Y₂C₂Br₂
Band-gap energy: 0 eV

boron carbide
Band-gap energy: 2.09 eV

C₇H₈N₂O₂
Band-gap energy: 2.49 eV

C₈H₂₂N₂O₂₀
Band-gap energy: 4.01 eV

Ti₂InC
Band-gap energy: 0 eV

SnC₂(SN)₂
Band-gap energy: 3.37 eV